Sc(IO3)3 (E_g = 4.52 eV) is a wide-gap material.

For K2Ti4O9, the band gap is 3.54 eV.